Measured properties

## MnPt3 (Pm-3m, polycrystal): Chemical ordering temperature of Cu and Mn on the Mn sublattice in Mn0.5Cu0.5Pt3 (half of the Mn in MnPt3 replaced by Cu): L1_2 with Cu and Mn mixed above, rock-salt-like Cu/Mn order (cubic ABC6 type, doubled cell) below
Measured results
value: 1019 K

## KTaO3 (Pm-3m): Coefficient A in the empirical law T = A x^(2/3) for the temperature at which the Li dipoles of K1-xLixTaO3 freeze (dipolar glass for x below 0.022, cooperative polar order above), applied for x from 0.011 to 0.05
Measured results
value: 535 K

## BaPbO3 (Imma, powder): Critical temperature Tc of the continuous tetragonal I4/mcm to cubic Pm-3m transition of BaPbO3 (Imma at room temperature), at which the measured octahedral tilt angle extrapolates to zero on heating, from a fit of tilt = A(Tc - T)^beta with beta = 0.36
Measured results
value: 658 K

## NbFe2 (P63/mmc, polycrystal): Curie temperature (ferromagnetic order, with a re-entrant spin glass at lower temperature) with 65% of the Nb in NbFe2 replaced by Hf; undoped NbFe2 is antiferromagnetic below about 16 K
Measured results
value: 125 K